The band gap is 2.39 eV for KAgPSe3, 0.84 eV for mercury chromium selenide (HgCr2Se4), 2.65 eV for Zn0.12Mn0.88Ga2Se4, 1.35 eV for Hf2Se3S, 1.26 eV for CuInGeSe4 and 2.48 eV for NaInS0.5Se1.5.